The gap is 1.72 eV for Sr2Sb2Se3O2, 2.13 eV for Hg3AsSe4I, 2.25 eV for CuAlGeSe4 and 2.5 eV for GeSe2.